LiGaS2 is a wide-gap material with an energy gap of about 4.15 eV.

The accepted value for the energy gap of Li0.031Ni0.969O is 3.84 eV.

LiInS2 is a wide-gap material whose energy gap is 3.57 eV.

For LiMgN, the energy gap is about 3.3 eV.